The conduction band of RuS1.90 lies around 1.25 eV above its valence band. PrRu4Sb12 is a metal (E_g = 0 eV).